Another example is Cu2ZnSnS1.84Se2.16, with a band gap of around 1.27 eV.

Cu3SbSe4's band gap is approximately 0.31 eV.

The valence and conduction bands of Cu2Tl2SnS4 are separated by about 1.4 eV.

SrCuO2 is a semiconductor whose band gap is 1.42 eV.